Measured properties

## ReH4NO4 (I41/a, for ¹⁸⁷Re, and dependent on temperature, at 291.8 K, by nuclear quadrupole and magnetic resonance, on a powder, for Re)
Experimental results
quadrupole coupling: 111 MHz

## CrB2 (P6/mmm, for ¹¹B, at room temperature, by nuclear magnetic resonance, on a powder, for B)
Experimental results
quadrupole coupling: 0.57 MHz

## NaNO3 (R-3c, for ¹⁷O, by NMR, for O)
Experimental results
quadrupole coupling: 12 MHz

## Sb (R-3m, for ¹²¹Sb, at 298 K, by nuclear quadrupole resonance, on a polycrystal, for Sb)
Experimental results
quadrupole coupling: 72 MHz

## Rb2TeCl6 (Fm-3m, for ³⁵Cl, by solid-state NMR, on a powder, for Cl)
Experimental results
quadrupole coupling: 30 MHz

## BN (P63/mmc, for ¹¹B, at room temperature, by nuclear quadrupole resonance, on a flake about 30 nm thick, for B)
Experimental results
quadrupole coupling: 2.9 MHz